By experiment, one obtains for ZnH6C5O4 (P2/c, 293 K) a unit cell of 9.66 Å³ per atom.